With a band gap of about 1.95 eV, BaGa₂SnSe₆ is a semiconductor.

BaHf0.057Zr0.943S3 is a semiconductor with a band gap of approximately 1.87 eV.

$E_g$(Ba0.5Sr0.5Nb2O6) = 3.4 eV.

Ba₂Sb₂O₂S₃ has a 2.78 eV band gap.

$E_g$(Ba₂BiInSe₅) = 1.4 eV.

Ba₂Pt₉B₆ is a metal, with no band gap.